| Material | Eg (eV) |
|---|---|
| rhenium | 0 |
| V3Re7 | 0 |
| Cd2Re2O7 | 0 |
| NbRe | 0 |
| Re6Se8Cl2 | 1.58 |
| rhenium disilicide (ReSi2) | 0.13 |
| Al6Re | 0 |
| Re7B3 | 0 |
| ReBe22 | 0 |
| rhodium(III) iodide (RhI3) | 1.2 |